The bandgap of CuSe2 is 0 eV, as it is metallic. ScCuCa0.01O2 has a 3.91 eV bandgap. The accepted value for the bandgap of Cu3GdS3 is 1.62 eV. Cu2V2O7 is a semiconductor. Its bandgap is approximately 2.2 eV.